Forbidden gap
- Cu0.68Ag0.3InTe2: 0.9 eV
- Ag6PS5Br: 1.95 eV
- AgBiSe2: 0.6 eV
- AgY: 0 eV
- AgF2: 2.2 eV
- Ag2O: 1.2 eV
- CsAgSe4: 1.63 eV
- RbAgSe4: 1.58 eV
- Ag0.5In0.5ZnS2: 1.95 eV
- Ag2SO4: 3.86 eV